Mg3Sb1.5Bi0.5 is a narrow-gap material whose bandgap is 0.28 eV.

Mg2GeSe4 ($E_g$ = 2.02 eV) is a semiconductor.

The accepted value for the bandgap of Ca5Mg4(VO4)6 is around 2.59 eV.

It takes around 3.0 eV to lift an electron across the bandgap of LaMg6Ga6S16.